| Material | Gap (eV) |
|---|---|
| ZrZn2 | 0 |
| ZnSe | 2.7 |
| Zn2Te3O8 | 3.75 |
| MgZn2 | 0 |